Li2HfTeO6
Band-gap energy: 3.98 eV

Hf0.3Ti0.7Se2
Band-gap energy: 0.1 eV

HfS0.4Se1.6
Band-gap energy: 1.35 eV

lead hafnate (PbHfO3)
Band-gap energy: 3.4 eV

Hf5Ge3
Band-gap energy: 0 eV

HfS1.81Te0.19
Band-gap energy: 0.88 eV

hafnium (Hf)
Band-gap energy: 0 eV

HfNi2Sn
Band-gap energy: 0 eV

hafnium trialuminide (HfAl3)
Band-gap energy: 0 eV

BaHf0.176Zr0.824S3
Band-gap energy: 1.88 eV